RbSc(SeO₃)₂
Energy gap: 4.9 eV

ThTeO
Energy gap: 1.45 eV

LaScO₃
Energy gap: 6.0 eV

Ti0.9688V0.0312O2
Energy gap: 3.22 eV

Pb₃O₄
Energy gap: 2.14 eV

NiAg₂O₂
Energy gap: 0 eV

YVO₄
Energy gap: 3.7 eV

Bi₃SbO₇
Energy gap: 2.71 eV

Zn0.4Mg0.6WO4
Energy gap: 4.76 eV

Pr₂O₃
Energy gap: 3.8 eV